Band gap
- UGa2: 0 eV
- Ga0.4In1.6Se3: 2.04 eV
- Mn2CoGa: 0 eV
- GaHf2: 0 eV
- BGGSe (BaGa2GeSe6): 2.22 eV
- Ga2.25As0.75Se2.25: 1.7 eV
- manganese selenogallate: 2.5 eV
- Ga0.832In0.168As0.134Sb0.866: 0.56 eV
- GaInP2: 1.9 eV
- CuGa0.75In0.25Se2: 1.46 eV